Table 5. Gap of some solids
Material	$E_g$ (eV)
ErAgGe	0
Co₂Ge₃Te₃	0.77
ZnEuGeS₄	2.26
LaGe	0
Cu₂EuGeS₄	2.32
Cd₂GeO₄	3.15
Li₂Mg₂Ge₂S₆	3.18
AgAlGeSe₄	2.02
ZnGeAs₂	1.15
HfGeTe₄	0.6